Experimental results

Fe2As (P4/nmm, polycrystal): Solubility limit of Sb in tetragonal Fe2As at 750 degC, in equilibrium with bcc Fe and hexagonal Fe1+x(Sb,As), as Sb's share of all atoms in the Fe2As phase (about 9% of the As sites); a phase-equilibrium limit, not an enthalpy | experimental | value 3.2 mol %
Fe2As (P4/nmm, polycrystal): Solubility limit of Sb in tetragonal Fe2As at 850 degC, in equilibrium with the melt and hexagonal Fe1+x(Sb,As), as Sb's share of all atoms in the Fe2As phase (about 8% of the As sites); a phase-equilibrium limit, not an enthalpy | experimental | value 2.6 mol %